NbS2Cl2's energy gap is approximately 1.89 eV. Another example is CuAlCl4, with an energy gap of around 4.39 eV. CsSnCl3 exhibits an energy gap of 2.8 eV. For InSb2S4Cl, $E_g$ = 1.8 eV. For CsPbBrCl2, $E_g$ = 2.88 eV. Cu6PS5Cl is characterized by an energy gap of 2.22 eV.